Li2ZnSnS4 exhibits a band gap of approximately 2.87 eV.

K3AgSn3Se8 has a band gap of 1.8 eV.

The band gap of Ge0.914Sn0.086 (0.59 eV) is narrower than that of tin(IV) sulfide (SnS2) (2.2 eV).

Ba3SnSb2Se8's band gap is 0.97 eV.

Ca3Ir4Sn13 has no band gap: it is a metal.